[experimental] ThNF (R-3m): unit cell = a = 4.009 Å, c = 20.229 Å
[experimental] LaPb3 (Pm-3m): unit cell = a = 4.903 Å, 29.47 Å³ per atom
[experimental] B10H11C2 (P21/c, 293 K): unit cell = 9.33 Å³ per atom
[experimental] BaUTiO6 (P21/c): unit cell = 15.32 Å³ per atom
[experimental] LiZn (Fd-3m): unit cell = a = 6.234 Å, 15.14 Å³ per atom
[experimental] Ti1.4V0.6O3 (R-3c): unit cell = a = 5.054 Å, c = 13.953 Å
[experimental] Ca7Tl3N2 (Cmmm): unit cell = a = 4.9 Å, b = 24.76 Å, c = 4.88 Å, 24.67 Å³ per atom
[experimental] LiH4SNO5 (Pbca): unit cell = a = 6.712 Å, b = 18.46 Å, c = 7.28 Å, 9.40 Å³ per atom
[experimental] HfNi2 (Fd-3m): unit cell = a = 6.906 Å, 13.72 Å³ per atom
[experimental] Hg3Te2Cl2 (I213): unit cell = a = 9.33 Å, 29.01 Å³ per atom
[experimental] C15H18BrNO2 (P-1, 153 K): unit cell = 9.52 Å³ per atom
[experimental] CoC4O6N7H16 (C2/c): unit cell = 8.33 Å³ per atom
[experimental] KBePO4 (Pna21): unit cell = a = 8.344 Å, b = 8.506 Å, c = 4.937 Å, 12.51 Å³ per atom
[experimental] LiPrW2O8 (P-1): unit cell = 12.93 Å³ per atom
[experimental] BiH16C6I5N2 (P21, 293 K): unit cell = 15.55 Å³ per atom
[experimental] Al6Fe (Cmcm): unit cell = b = 6.492 Å
[experimental] Ca2ZnSi2O7 (P-421m): unit cell = a = 7.846 Å, c = 5 Å, 12.82 Å³ per atom
[experimental] KC6O9N8H3 (P-1, 293 K): unit cell = 11.84 Å³ per atom
[experimental] CaCN2 (R-3m): unit cell = a = 3.814 Å, c = 13.833 Å, 14.53 Å³ per atom
[experimental] Ag2PdO2 (Immm, powder): unit cell = c = 9.898 Å
[experimental] Ca2AsH4F13 (P4322): unit cell = a = 7.147 Å, c = 17.548 Å, 11.20 Å³ per atom
[experimental] Fe3CoNi (Im-3m): unit cell = a = 2.862 Å
[experimental] Na2H6PtC4N4O3 (P-1): unit cell = 12.82 Å³ per atom
[experimental] Te4WCl6 (C2/c): unit cell = 29.82 Å³ per atom